In the laboratory, Mn5PbS6O24 (P-3) shows a unit cell of a = 14.485 Å, c = 7.525 Å, 12.66 Å³ per atom.

In the laboratory, TiOF (P42/mnm, 90 K) shows a unit cell of a = 4.653 Å, c = 3.014 Å.

In the laboratory, H14PtC6Br2N2 (P21, 120 K) shows a unit cell of 11.00 Å³ per atom.

According to lab measurements, Fe2Te2H6SO13 (Pna21) has a unit cell of a = 14.268 Å, b = 7.875 Å, c = 9.697 Å, 11.35 Å³ per atom.

In the laboratory, DyMn2Ge2 (I4/mmm, polycrystal, 300 K) shows a unit cell of a = 3.992 Å, c = 10.858 Å.

In the laboratory, C10H5ClO3 (P-1, 100 K) shows a unit cell of 10.99 Å³ per atom.

According to lab measurements, Mg2Ni0.9Co0.1 (P6222) has a unit cell of a = 5.21 Å, c = 13.258 Å.

According to lab measurements, Zr3Ir (I-42m) has a unit cell of a = 10.788 Å, c = 5.662 Å, 20.59 Å³ per atom.

According to lab measurements, NbNO (P21/c) has a unit cell of 10.65 Å³ per atom.

In the laboratory, LaMnO3 (R-3c) shows a unit cell of a = 5.501 Å, c = 13.276 Å, 11.60 Å³ per atom.

According to lab measurements, PH3O4 (P212121, 295 K) has a unit cell of a = 4.546 Å, b = 8.31 Å, c = 14.063 Å, 8.30 Å³ per atom.

According to lab measurements, Se (P21/c, 150 K) has a unit cell of a = 9.2 Å, b = 8 Å, c = 12.735 Å.

In the laboratory, BaLaTiFeO6 (Pm-3m, 295 K) shows a unit cell of a = 3.96 Å.

In the laboratory, Na0.6K0.4MgF3 (P4/mbm, 293 K) shows a unit cell of a = 5.546 Å, c = 3.923 Å.

According to lab measurements, LaBiS2O (P21/m) has a unit cell of a = 4.077 Å, b = 4.062 Å, c = 13.885 Å.

In the laboratory, TbMn2 (Fd-3m) shows a unit cell of a = 7.65 Å, 18.65 Å³ per atom.